Band-gap energy
- BaTi4O9: 3.7 eV
- Ti2Rh: 0 eV
- Li2TiTeO6: 3.67 eV
- TiGe2: 0 eV
- La5Ti2CuS5O7: 1.9 eV
- ZrTiO4: 3.65 eV